SrEr2S4 has a band gap of about 3.54 eV. ErMn6Sn6 has no band gap: it is a metal. The band gap of Er3GaS6 is about 3.08 eV. With a band gap of about 2.63 eV, CsZnErSe3 is a semiconductor. Er is a metal (E_g = 0 eV). Lu0.5Er0.5VO4 is known to have a band gap of around 3.68 eV.